The band gap in Ba₃Sc₂Cu₂S₂O₅ amounts to 3.27 eV.

Consider Er₂Ti₂S₂O₅, which has a band gap of 1.94 eV.

CaRuO₃ has a band gap of 0 eV. It is a metal.

Gd₂O₃ is an insulator with a band gap of about 5.3 eV.